Ytterbium trialuminide has a forbidden gap of 0 eV. It is a metal. YbGa₅Co is a metal, with no forbidden gap. The accepted value for the forbidden gap of ytterbium(II) sulfide is 1.0 eV. It takes 5.0 eV to lift an electron across the forbidden gap of ytterbium orthoaluminate (YbAlO₃).